Consider Ni2Mo3O8, which has a bandgap of approximately 1.7 eV.

Consider Ba3Lu4O9, which has a bandgap of around 5.64 eV.

How wide is the bandgap in Bi2Pd(SeO3)4? It's approximately 2.06 eV.

For NaInO2, the bandgap is 3.9 eV.

Ba1.25Sr0.75ZnWO6 is characterized by a bandgap of 3.34 eV.

Sr(RuO3)2 (E_g = 0.4 eV) is a narrow-gap material.

For Ti0.995V0.005O2, the bandgap is 3.21 eV.

How wide is the bandgap in PrO2? It's 2.0 eV.

The valence and conduction bands of Er2Ti2S2O5 are separated by about 1.94 eV.

The bandgap of NiO is about 3.85 eV.